BiSCl
Forbidden gap: 1.89 eV

BiTeCl
Forbidden gap: 0.7 eV

Cs2PtCl6
Forbidden gap: 2.16 eV

Cs2In2Cl6
Forbidden gap: 3.0 eV

Cs4Cd(BiCl6)2
Forbidden gap: 3.2 eV

Zn2NCl
Forbidden gap: 3.21 eV